compound & method & value [1e-5 1/kbar] \\
\hline
Si2N2O (Cmc21, powder): Linear compressibility along a (the 8.85 A axis of Cmc21), -(1/a) da/dP, averaged over hydrostatic pressures from 0 to 23 kbar; positive means the axis shortens (uncertainty 2 in the same unit) & experiment & 21 \\
Si2N2O (Cmc21): Average linear compressibility along b, -(1/b) db/dP, between ambient pressure and 23 kbar (positive means that the axis shortens under pressure); uncertainty 2 in the same unit & experiment & 34 \\